PrSi2 is metallic, so its band gap is 0 eV.

The band gap in Lu2Si2O7 amounts to around 7.15 eV.